Cs3Bi0.4Sb1.6Br9 has a wider bandgap (2.47 eV) than CuBiSeCl2 (1.33 eV). Consider Na3BiO4, which has a bandgap of around 2.61 eV. The accepted value for the bandgap of BiCuOS0.5Se0.5 is around 0.89 eV. KBiS2 (alloy)'s bandgap is 1.23 eV. The bandgap of YPdBi is about 0.1 eV. The accepted value for the bandgap of LiMgBi is around 0.4 eV. E_g(Cs4Cd(BiCl6)2) = 3.2 eV. The accepted value for the bandgap of ZnBi2O6 is 1.8 eV. The conduction band of Cs2BiAgBr6 lies 2.19 eV above its valence band.